According to lab measurements, BaLu2NiO5 (Pnma) has a unit cell of a = 12.109 Å, b = 5.634 Å, c = 6.931 Å, 13.13 Å³ per atom.
In the laboratory, FeRh2S4 (Fd-3m) shows a unit cell of a = 9.902 Å.
According to lab measurements, Al0.928Ge0.072Ni (Pm-3m) has a unit cell of a = 2.887 Å.
According to lab measurements, CuC2S2N2 (P-1, 300 K) has a unit cell of 17.25 Å³ per atom.
According to lab measurements, Ho2SeO2 (P-3m1) has a unit cell of a = 3.807 Å, c = 6.766 Å, 16.98 Å³ per atom.
According to lab measurements, Zn2GeO4 (R-3) has a unit cell of a = 14.27 Å, c = 9.581 Å, 13.41 Å³ per atom.
According to lab measurements, BaC2S2N2 (C2/c) has a unit cell of 21.29 Å³ per atom.
In the laboratory, La2TiZnO6 (P21/c, powder) shows a unit cell of a = 5.575 Å.
According to lab measurements, Y1.85Zn0.15Ru2O7 (Fd-3m) has a unit cell of a = 10.13 Å.
According to lab measurements, ErNiSb (F-43m, polycrystal) has a unit cell of a = 6.267 Å.
According to lab measurements, NaAlSi2O6 (C2/c) has a unit cell of 10.03 Å³ per atom.
In the laboratory, Ba0.5Cs0.5Fe2Se3 (Cmcm, 300 K) shows a unit cell of a = 9.387 Å, b = 11.815 Å, c = 5.632 Å.
In the laboratory, Gd2Au5F21 (P41212) shows a unit cell of a = 8.173 Å, c = 25.59 Å, 15.26 Å³ per atom.
In the laboratory, K3NaCr2O8 (C2/c) shows a unit cell of 15.88 Å³ per atom.
In the laboratory, Nb2.836Pt1.164 (Pm-3n) shows a unit cell of a = 5.141 Å.
In the laboratory, CeB6 (Pm-3m, 298 K) shows a unit cell of a = 4.141 Å, 10.14 Å³ per atom.
According to lab measurements, AsS (P21/c, 293 K) has a unit cell of 25.00 Å³ per atom.
According to lab measurements, CuH8C4N2O2F2 (P21/c, 20 K) has a unit cell of 9.61 Å³ per atom.
In the laboratory, H5C5BrN2 (P21/c) shows a unit cell of 11.45 Å³ per atom.
In the laboratory, Ba3LuB3O9 (P63cm) shows a unit cell of a = 9.382 Å, c = 17.421 Å, 13.83 Å³ per atom.
According to lab measurements, Ni3V2O8 (Cmce, powder, orthorhombic Kagome-staircase, Cmca setting, 300 K) has a unit cell of a = 5.927 Å, b = 11.377 Å, c = 8.233 Å.
In the laboratory, Ti3GeC2 (P63/mmc, powder) shows a unit cell of c = 17.807 Å.
In the laboratory, Y0.8Lu0.2MnO3 (P63cm, 300 K) shows a unit cell of a = 6.121 Å, c = 11.388 Å.
According to lab measurements, SrGa2H2 (P-3m1) has a unit cell of a = 4.393 Å, c = 4.699 Å, 15.71 Å³ per atom.